Laboratory data

Experiment gives InAs (F-43m, surface, zincblende, scanning tunneling spectroscopy, 300 K) a band gap of 0.3 eV.

Experiments find that FeGa2.634Al0.366 (P42/mnm, Arrhenius fit of intrinsic resistance) has a band gap of 0.4 eV.

Experiments find that RbCdCO3F (P-6c2, optical absorption edge) has a band gap of 5.35 eV.

Experiments find that CdSe (F-43m, band-edge photoluminescence peak, 77 K) has a band gap of 1.74 eV.

Experiments find that GaSe (R3m, photoluminescence peak, 295 K) has a band gap of 2.01 eV.

Experiment gives MgZr0.05Ti0.95O3 (R-3, film, optical band gap) a band gap of 3.7 eV.

Experiment gives SrTiN2 (P4/nmm, polycrystal, optical absorption edge (diffuse reflectance)) a band gap of 1.63 eV.

Experiment gives Al0.41In0.05Ga0.54N (P63mc, room-temperature ellipsometry, in the basal plane) a band gap of 3.95 eV.

Experiments find that WS2 (P63/mmc, film, 1 layer, UPS and inverse photoemission) has a band gap of 2.56 eV.

Experiment gives KHfCuS3 (Cmcm, powder, diffuse reflectance) a band gap of 1.7 eV.

Experiments find that MnO (Fm-3m, powder, O K-edge x-ray emission and absorption) has a band gap of 4.1 eV.

Experiment gives Si4Al2O2N6 (P63/m, ceramic, beta-sialon) a band gap of 6.2 eV.

Experiments find that TiO2 (I41/amd, powder, anatase, UV-vis diffuse reflectance) has a band gap of 3.3 eV.

Experiment gives Cs0.5Rb0.5SnI3 (Pnma, photoluminescence peak) a band gap of 1.5 eV.

Experiments find that Cu1.6Ag0.4CdSnS4 (I-42m, film, external quantum efficiency onset of a solar cell) has a band gap of 1.41 eV.

Experiments find that CuInS2 (I-42d, nanostructure, absorption edge of a dispersion in toluene) has a band gap of 1.46 eV.